The gap of K4Hf3Se14 is 2.02 eV.

What is the gap of HfIrSi? It has none, as it is a metal.

What is the gap of HfB2? It has none, as it is a metal.

The valence and conduction bands of KHfCuSe3 are separated by 1.3 eV.

HfV2Ga4 is a metallic conductor, and has no gap.

Take the gap of HfSe2 to be 1.13 eV.

HfSe3 and InOOH have gaps of 1.02 and 3.7 eV, respectively.

E_g(Ca5Bi2(NH)2) = 0.94 eV.

Cs4HgSe4HO0.5 has a gap of about 1.7 eV.